| Crystal | Energy gap (eV) |
|---|---|
| CsMoO3(IO3) | 3.1 |
| MoAs2 | 0 |
| MoSe2 | 1.1 |
| MoIr | 0 |
| VMoO5 | 1.6 |
| DyMo6Se8 | 0 |
| Mo3Re | 0 |
| MoC0.5 | 0 |
| MoRh2 | 0 |
| PbMo6Se8 | 0 |